Going from RuS1.95 to Hg3Bi2S2Cl8, the band gap rises from 1.36 eV to 3.26 eV.